Table 5. Band gap of some solids
Material	Eg (eV)
V11Ge8	0
Li0.1Zn0.9Ge1.1Ga0.9N3	3.1